| formula | unit cell, measured |
|---|---|
| V0.6Ti0.4O2 (P42/mnm) | c = 2.92 Å |
| NdGa3Cu (I4mm, 293 K) | a = 4.2 Å, c = 10.42 Å, 18.4 Å³ per atom |
| NaMo2P3O12 (R-3c) | a = 8.62 Å, c = 22.07 Å, 13.1 Å³ per atom |
| RbV3O8 (P21/m) | c = 7.86 Å |
| SbH12C6Se2Br3 (P21/c, 150 K) | 14.3 Å³ per atom |
| EuTe (Fm-3m) | a = 6.57 Å, 35.5 Å³ per atom |
| TaS2 (R3m, 3-layer polytype, powder) | a = 3.32 Å, c = 17.94 Å |
| CoC6O8N8H12 (P-1, 123 K) | 10.5 Å³ per atom |